Measured properties

When SrFe2As2 (Fmmm, orthorhombic (low temperature), for Fe) is measured, the ordered moment is 0.8 μB. When ErMnGe (Pnma, for Mn, 2 K) is measured, the ordered moment is 3.2 μB.